How wide is the band gap in PbGa4S7? It's 3.08 eV.

How wide is the band gap in gallium(III) phosphate (GaPO4)? It's approximately 7.1 eV.

It takes 3.15 eV to lift an electron across the band gap of Ca2GeGa2S6O.

E_g(Sr2GaSbO6) = 3.83 eV.

E_g(HgGaInS4) = 2.41 eV.

Another example is BGGS, with a band gap of around 3.26 eV.

For CuIn0.88Ga0.12Se2, the band gap is around 1.02 eV.

Elemental gallium has no band gap: it is a metal.

What is the band gap of Ga4Pb4GeS12? It is 2.35 eV.

CsGaS3 is known to have a band gap of 2.78 eV.